| Material | Band gap (eV) |
|---|---|
| C10H4N4S4 | 2.61 |
| SmHfO2N | 2.85 |